SrCdGeS₄
Band gap: 2.6 eV

cadmium phosphide (Cd₃P₂)
Band gap: 0.55 eV

Eu(CdP)₂
Band gap: 1.23 eV

CsCuCe₂S₆
Band gap: 2.0 eV

KCeSiS₄
Band gap: 2.68 eV

CeNiIn₄
Band gap: 0 eV

CePt₄Ge₁₂
Band gap: 0 eV

CeZn₃P₃
Band gap: 0.37 eV

Ce₃In
Band gap: 0 eV

CeRh₃C
Band gap: 0 eV